Reported measurements

[lab-measured] InCuTe2 (I-42d): unit cell = a = 6.167 Å, c = 12.34 Å, 29.33 Å³ per atom
[lab-measured] Li2CrO4 (R-3): unit cell = a = 14.005 Å, c = 9.405 Å, 12.68 Å³ per atom
[lab-measured] Eu3Ga2 (C2/c): unit cell = 30.24 Å³ per atom
[lab-measured] Hf5Ga0.16Sn3 (P63/mcm): unit cell = a = 8.329 Å, c = 5.699 Å
[lab-measured] BaTiO3 (Pm-3m): unit cell = a = 4.006 Å, 12.86 Å³ per atom
[lab-measured] C3H3S (P21/c, 296 K): unit cell = 10.66 Å³ per atom
[lab-measured] Ba (Im-3m, 5 K): unit cell = a = 5 Å, 62.50 Å³ per atom
[lab-measured] K2FeH2Cl5O (Pnma, 15 K): unit cell = a = 13.452 Å, b = 9.631 Å, c = 7.003 Å, 20.62 Å³ per atom
[lab-measured] Al5Mo (P6322): unit cell = a = 4.912 Å, c = 8.86 Å, 15.43 Å³ per atom
[lab-measured] Th2Ta2O9 (C2221): unit cell = a = 11.591 Å, b = 15.497 Å, c = 7.403 Å, 12.79 Å³ per atom
[lab-measured] GdCuS2 (P21/c): unit cell = a = 6.439 Å, b = 7.04 Å, c = 6.739 Å
[lab-measured] TbSi2Ni (Cmcm): unit cell = a = 3.996 Å, b = 16.404 Å, c = 3.964 Å, 16.24 Å³ per atom